Na3In2P3 is a semiconductor with a band gap of approximately 1.27 eV. With a band gap of 2.0 eV, indium sulfide (In2S3) is a semiconductor. AgInSnSe4 is characterized by a band gap of 0.94 eV. In2Au has no band gap: it is a metal. The band gap in Ga0.6In0.4As amounts to 0.9 eV. Zinc indium telluride is known to have a band gap of around 1.4 eV.